Laboratory data

Experiments find that Ce0.18Zr0.82O2 (P42/nmc) has a unit cell of a = 3.64 Å, c = 5.23 Å.